Another example is CsCu₂Br₃, with a forbidden gap of 3.89 eV. Consider CsPbBr0.6Cl2.4, which has a forbidden gap of 2.79 eV.